Another example is In6S7, with an energy gap of 0.64 eV. TlInGe2Se6 exhibits an energy gap of about 2.38 eV. The energy gap of CoIn8Y2 is 0 eV, as it is metallic. Take the energy gap of In1.6Ga0.4HgSe4 to be about 1.69 eV. CuInTe2 is a semiconductor. Its energy gap is around 0.95 eV. CsInSn2S6 has a 2.47 eV energy gap.